Band-gap energy
- PbSb₂S₄: 1.13 eV
- Sr₂Sb₂Se₃O₂: 1.72 eV
- Sb₂S₃: 1.7 eV
- Ce₄Sb₃: 0 eV
- Ag₃Sb: 0 eV
- Mg3Sb1.5Bi0.5: 0.28 eV